Reported measurements

By experiment, one obtains for Ag2Ge2Pr (I4/mmm, along c, with the field along [001], from the magnetic susceptibility, on a single crystal) a Curie-Weiss temperature of -16 K.
Measurements on EuCd2Sb2 (P-3m1, along c, from the magnetic susceptibility, on a single crystal) yield a Curie-Weiss temperature of 3.5 K.
By experiment, one obtains for CeRhGe3 (I4mm, on a polycrystal) a Curie-Weiss temperature of -28 K.
Measurements on Ba2CaOsO6 (Fm-3m, from a fit above 100 K, by magnetic susceptibility, on a polycrystal) yield a Curie-Weiss temperature of -156.2 K.
Measurements on Ca(FeSb3)4 (Im-3, from a fit above 200 K, by magnetic susceptibility, on a powder) yield a Curie-Weiss temperature of 54 K.
Measurements on Y2Mo2O7 (Fd-3m) yield a Curie-Weiss temperature of -200 K.
By experiment, one obtains for EuPd2Sb2 (P4/nmm, along c, from the magnetic susceptibility, on a single crystal) a Curie-Weiss temperature of -12.9 K.
Measurements on TmAgGe (P-62m, along c, from the magnetic susceptibility, on a single crystal) yield a Curie-Weiss temperature of -76.3 K.
Measurements on FeCl3 (R-3, from the magnetic susceptibility, on a single crystal) yield a Curie-Weiss temperature of -17 K.
By experiment, one obtains for EuAl2Ge2 (P-3m1, in the basal plane, from the magnetic susceptibility, on a single crystal) a Curie-Weiss temperature of 24.3 K.
Measurements on K2MnSe2O6 (R-3m, along c, from the magnetic susceptibility, on a single crystal) yield a Curie-Weiss temperature of -25.7 K.
Measurements on Mn2In2O7 (Fd-3m) yield a Curie-Weiss temperature of 155 K.